Experimental results

## Al2SiO5 (Pnma)
Experimental results
unit cell: a = 7.673 Å, b = 5.768 Å, c = 7.484 Å

## La5V3Se6O7 (Pmmn)
Experimental results
unit cell: a = 18.174 Å, b = 3.911 Å, c = 10.467 Å